SrSi2O2N2's band gap is approximately 5.88 eV. ZnBi12O20 is a semiconductor whose band gap is about 2.69 eV. Eg(SrBi2O6) = 1.93 eV. Europium orthoniobate is known to have a band gap of 4.73 eV. Distrontium iridium tetroxide is known to have a band gap of about 0.62 eV. The band gap of LaNiAsO is 0 eV, as it is metallic.